Experimental results

By experiment, one obtains for H11C6IN2O (P21/c, 150 K) a unit cell of 10.64 Å³ per atom. Measurements on Ca3MnZnO6 (R-3c, powder, 25 K) yield a unit cell of a = 9.133 Å, c = 10.623 Å. By experiment, one obtains for BaPr2NiO5 (Immm) a unit cell of a = 3.834 Å, b = 5.962 Å, c = 11.698 Å, 14.85 Å³ per atom. Measurements on CH5N7 (C2/c, 296 K) yield a unit cell of a = 4.975 Å, b = 15.704 Å, c = 7.038 Å. Measurements on CoNbF6 (R-3, powder) yield a unit cell of c = 13.96 Å. By experiment, one obtains for BaSb2 (P21/m) a unit cell of 35.13 Å³ per atom. Measurements on NaSn2As2 (R-3m, powder, rhombohedral layered Zintl phase, hexagonal setting) yield a unit cell of a = 4 Å, c = 27.562 Å. By experiment, one obtains for KTa0.61Nb0.39O3 (Pm-3m) a unit cell of a = 3.995 Å. By experiment, one obtains for C4H11AuBIN2 (P-1, 120 K) a unit cell of 11.97 Å³ per atom. Measurements on NaVPO5 (P21/c, 293 K) yield a unit cell of 11.10 Å³ per atom. By experiment, one obtains for Co1.8MnGa1.2 (F-43m) a unit cell of a = 5.79 Å. By experiment, one obtains for HoBi (Fm-3m, powder) a unit cell of a = 6.225 Å. By experiment, one obtains for Ca4Bi6O13 (Amm2) a unit cell of c = 5.937 Å. Measurements on ZnH6Cl2O3 (P-1, 254 K) yield a unit cell of 12.34 Å³ per atom. Measurements on V2O3 (C2/c) yield a unit cell of a = 8.6 Å, b = 5.002 Å. Measurements on C4H3O2 (P21/c, 173 K) yield a unit cell of 9.52 Å³ per atom. Measurements on Fe3.024Co0.976 (Im-3m) yield a unit cell of a = 2.866 Å. Measurements on VSe (P63/mmc) yield a unit cell of a = 3.582 Å, c = 5.992 Å, 16.65 Å³ per atom. Measurements on Nb3CoS6 (P6322, 293 K) yield a unit cell of a = 5.786 Å, c = 11.902 Å. Measurements on Ca2FeClO3 (P4/nmm) yield a unit cell of a = 3.848 Å, c = 13.65 Å, 14.44 Å³ per atom. Measurements on GdMnSbO (P4/nmm) yield a unit cell of a = 4.09 Å, c = 9.41 Å. By experiment, one obtains for LiMnO2 (Pmmn, powder) a unit cell of a = 2.807 Å, b = 4.577 Å, c = 5.752 Å. Measurements on Zn0.9476Fe0.0524S (P63mc) yield a unit cell of a = 3.823 Å, c = 6.273 Å. By experiment, one obtains for SmMn6Sn6 (Immm, powder) a unit cell of a = 9.065 Å, b = 28.958 Å, c = 5.587 Å. Measurements on PrCuAs2 (P4/nmm, powder) yield a unit cell of c = 10.05 Å. By experiment, one obtains for PrP2H7O7 (P212121) a unit cell of a = 6.656 Å, b = 7.154 Å, c = 16.551 Å, 11.59 Å³ per atom. Measurements on Cs2NaBiMo3O12 (R3c, 300 K) yield a unit cell of a = 10.652 Å, c = 40.969 Å, 17.66 Å³ per atom. By experiment, one obtains for Fe3O4 (P2/c) a unit cell of 10.55 Å³ per atom. Measurements on RbEr2Cu3Se5 (Cmcm) yield a unit cell of a = 4.089 Å, b = 14.498 Å, c = 16.977 Å, 22.87 Å³ per atom. Measurements on KCu3S2 (C2/m) yield a unit cell of 18.23 Å³ per atom. By experiment, one obtains for LaLiGe2 (Pnma, 200 K) a unit cell of c = 10.876 Å. By experiment, one obtains for Ba0.9Sr0.1TiO3 (P4mm, tetragonal perovskite, 300 K) a unit cell of a = 3.99 Å, c = 4.011 Å.